Reported measurements

Q: What magnetic order has been measured for YbTaO4 (P2/c, down to 0.1 K, by heat capacity, on a powder)?
A: none.